Measured properties

formula & method & magnetic order \\
\hline
Co3(SeO3)3H2O (P-1, powder, triclinic selenite hydrate, 2 K) & experiment & antiferromagnetic \\
CaMn2Ge2 (I4/mmm, with antiferromagnetic (001) planes of Mn, by neutron diffraction) & experiment & antiferromagnetic \\
PrSi2Ni2 (I4/mmm, of the Pr moments, amplitude-modulated, with k = (0, 0, 0.87), at 1.6 K, by neutron diffraction, on a single crystal, for Pr) & experiment & antiferromagnetic \\
RbFeS2 (C2/c, at low temperature) & experiment & antiferromagnetic \\
NdFeO3 (Pnma, powder, orthorhombic perovskite, 300 K) & experiment & antiferromagnetic \\
CsMnI3 (P63/mmc, by neutron scattering, at low temperature) & experiment & antiferromagnetic \\
SrFeO3 (Pm-3m, cubic perovskite, 1.5 K) & experiment & antiferromagnetic \\
Gd2Co17 (R-3m, from the saturation moment) & experiment & ferrimagnetic \\
Na2PrO3 (Fddd, powder, beta, orthorhombic hyperhoneycomb, 1.4 K) & experiment & antiferromagnetic \\
Ba2FeSbSe5 (Pnma, powder, orthorhombic, 1.5 K) & experiment & antiferromagnetic \\
Ga5RuU (P4/mmm) & experiment & none \\
UGe3 (Pm-3m) & experiment & none \\